Energy gap
- TbMo₆Se₈: 0 eV
- Pb₂VO₂(SeO₃)₂Cl: 2.41 eV
- Rb₂Cd(SeO₃)₂: 4.75 eV
- FeSe₂: 0.9 eV
- La₂Se₃: 2.3 eV
- HfS0.4Se1.6: 1.35 eV